Table 1. Band gap of some solids
Material	$E_g$ (eV)
strontium niobium oxynitride	1.8
K₃Ta₂S₁₁	2.21
CrTa₃S₆	0
cobalt tantalate (CoTa₂O₆)	3.22
SnTa₃	0
RbTaN₂	2.5
Na₂Ta₄O₁₁	4.3
LiNb0.55Ta0.45O3	3.97
TaNi₂Al	0
PbTaSe₂	0